EuIn2P2 (P63/mmc, powder, hexagonal Zintl phase, 300 K) by measurement -> unit cell a = 4.087 Å, c = 17.622 Å
C8H5F (P21, 90 K) by measurement -> unit cell 10.87 Å³ per atom
Co3Sn2S2 (R-3m) by measurement -> unit cell a = 5.357 Å, c = 13.127 Å, 15.54 Å³ per atom
KHoH2S2O9 (P21/c, 293 K) by measurement -> unit cell 12.44 Å³ per atom
TaN (P6/mmm) by measurement -> unit cell a = 5.185 Å, c = 2.908 Å, 11.28 Å³ per atom
C10H8Br2N2Pb (C2/m, 293 K) by measurement -> unit cell 13.91 Å³ per atom
Cs2SnBr3.03Cl2.97 (Fm-3m) by measurement -> unit cell a = 10.642 Å
Ca2.3Ni11.7As7 (P-6) by measurement -> unit cell a = 9.404 Å
Ag25Bi3O18 (P-3) by measurement -> unit cell a = 11.589 Å, c = 6.239 Å, 15.77 Å³ per atom
C4H8BaO7 (P-1, 100 K) by measurement -> unit cell 9.93 Å³ per atom
TlV3Se2O12 (P63, 296 K) by measurement -> unit cell a = 7.125 Å, c = 11.429 Å, 13.96 Å³ per atom
ZnO (P63mc, film) by measurement -> unit cell a = 3.254 Å, c = 5.21 Å
Sr2SnSe5 (P21212, 293 K) by measurement -> unit cell a = 12.028 Å, b = 16.541 Å, c = 8.611 Å, 26.77 Å³ per atom
Cs2Pd3S4 (Fmmm) by measurement -> unit cell a = 6.275 Å
ZrOs2 (P63/mmc, polycrystal) by measurement -> unit cell a = 5.207 Å, c = 8.526 Å
Mn(SbS2)2 (C2/m) by measurement -> unit cell a = 12.747 Å, b = 3.799 Å, c = 15.106 Å
MnFe4Si3 (P63/mcm, powder, 300 K) by measurement -> unit cell a = 6.807 Å, c = 4.733 Å
Ag (P63/mmc) by measurement -> unit cell a = 2.886 Å, c = 10 Å, 18.04 Å³ per atom
BaBAsO5 (P31) by measurement -> unit cell a = 7.267 Å, c = 7.106 Å, 13.54 Å³ per atom
YBi2ClO4 (P4/mmm) by measurement -> unit cell a = 3.849 Å, c = 8.885 Å, 16.46 Å³ per atom
ScB2 (P6/mmm, 213 K) by measurement -> unit cell a = 3.15 Å, c = 3.504 Å
U0.97Lu0.03O2 (Fm-3m) by measurement -> unit cell a = 5.466 Å
Cs5CaNi4F15 (P63/mmc, 300 K) by measurement -> unit cell a = 6.239 Å, c = 25.27 Å, 17.04 Å³ per atom
TbMg (Pm-3m) by measurement -> unit cell a = 3.796 Å, 27.35 Å³ per atom